Table 9. Gap of some solids
Material	$E_g$ (eV)
La₅Ti₂CuS₅O₇	1.9
Ti0.95Zr0.05O2	2.81
Ca₂CdTeO₆	3.9
Os₂Lu	0
Os₃Th₇	0
YOs₄P₁₂	0